Ti2InN is metallic, so its forbidden gap is 0 eV. What is the forbidden gap of Ti4AlN3? It has none, as it is a metal. The forbidden gap of CaSnN2 (2.3 eV) is narrower than that of NiC2(SN)2 (2.5 eV).